Values from experiment

Q: What elastic constant C13 has been measured for CaMg(CO3)2 (R-3)?
A: 57.4 GPa.

Q: What elastic constant C13 has been measured for AgGaS2 (I-42d)?
A: 59.6 GPa.

Task: give the experimental result for Er (P63/mmc, 295 K).
Answer: elastic constant C13 22.6 GPa

Task: give the experimental result for FeF2 (P42/mnm, at 1.5 K).
Answer: elastic constant C13 93 GPa

Task: give the experimental result for TeO2 (P43212, 303 K).
Answer: elastic constant C13 22.9 GPa

Task: give the experimental result for CdSe (P63mc).
Answer: elastic constant C13 38.9 GPa

Q: What elastic constant C13 has been measured for Mg (P63/mmc, 300 K)?
A: 21.57 GPa.

Q: What elastic constant C13 has been measured for LuPO4 (I41/amd)?
A: 115 GPa.

Task: give the experimental result for Mg0.8Li0.1Sc0.1SiO3 (Pbcn, 295 K).
Answer: elastic constant C13 59 GPa

Task: give the experimental result for Os (P63/mmc, 300 K).
Answer: elastic constant C13 217.8 GPa

Task: give the experimental result for Be (P63/mmc, 300 K).
Answer: elastic constant C13 14 GPa

Task: give the experimental result for Sr2RuO4 (I4/mmm, tetragonal layered perovskite, 4 K).
Answer: elastic constant C13 85 GPa

Task: give the experimental result for NbO2 (I41/a, 295 K).
Answer: elastic constant C13 173 GPa

Task: give the experimental result for YNi2B2C (I4/mmm, 300 K).
Answer: elastic constant C13 125 GPa

Q: What elastic constant C13 has been measured for Al2SiO5 (Pnnm)?
A: 116.2 GPa.

Task: give the experimental result for SiO2 (P3121).
Answer: elastic constant C13 11.9 GPa